Values from experiment

| composition | unit cell, measured |
|---|---|
| RbSbS2 (P-1) | a = 6.473 Å, b = 6.473 Å |
| K2H3CO4F (P21/m, 173 K) | a = 5.423 Å, b = 7.157 Å, c = 7.454 Å |
| H4C3NO (P21/c, 173 K) | 8.64 Å³ per atom |
| Na2GeTeO6 (R-3) | a = 5.101 Å, c = 15.959 Å |
| NaOsO3 (Pnma, powder) | a = 5.384 Å, b = 7.58 Å, c = 5.328 Å |
| C2H6Zn (P21/c, 150 K) | b = 7.497 Å |
| Ca3SbN (Pm-3m) | a = 4.854 Å, 22.87 Å³ per atom |
| Ta5Si3 (I4/mcm) | a = 6.516 Å, c = 11.873 Å |